Table 9. Band gap of some solids
Material	Eg (eV)
EuCu₂SiS₄	2.36
EuC₄O₄	2.64
EuV₂BiO₈	2.64
EuErCuS₃	1.93